Measured properties

SrAlGe (P-6m2, powder): Fraction of Al replaced by Ga at which the lattice constant c passes through a minimum in the continuous SrAl1-xGaxGe solid solution (the cell changes only slightly, and non-linearly, from x = 0 to 1) | measured | value 0.5 Ga fraction x